The band-gap energy is 3.3 eV for K4Nb6O17, 0 eV for Nb3Be, 2.58 eV for Tl3NbS4, 0 eV for NbSiAs, 3.4 eV for Ba0.5Sr0.5Nb2O6, 3.6 eV for Na2Nb4O11, 0 eV for NbBe12, 0 eV for Nd, 2.65 eV for Nd2S3 and 0 eV for NdS.